Measured properties

## CaF2 (Fm-3m, powder): Slope da/dx of the cubic lattice constant with the fraction x of Ca replaced by Y in Ca1-xYxF2+x (one extra F per Y), linear fit for powders reacted below the melting point; positive means the lattice expands
Measured results
value: 0.2003 A per unit x

## InCuSe2 (I-42d): Slope dc/dx of the lattice constant c with the fraction x of In replaced by Ga in CuIn1-xGaxSe2, linear fit over x = 0 to 1 from c = 11.600 A at x = 0; negative means the lattice shrinks with Ga
Measured results
value: -0.554 A per unit x

## GaN (P63mc, film): Slope dc/dx of the c lattice constant of Ga1-xMnxN with Mn cation fraction x (up to about 0.10), in films whose a is clamped to GaN, so including the elastic elongation (positive = c expands; uncertainty 0.009)
Measured results
value: 0.115 A per unit x

## CaF2 (Fm-3m, 293 K): Slope da/dx of the cubic lattice constant with the fraction x of Ca replaced by Y in Ca1-xYxF2+x (one extra F per Y), linear fit over x = 0 to 0.36; positive means the lattice expands
Measured results
value: 0.1999 A per unit x